| Crystal | Band gap (eV) |
|---|---|
| BaZr0.9999Bi0.0001O3 | 4.9 |
| ZrRuSi | 0 |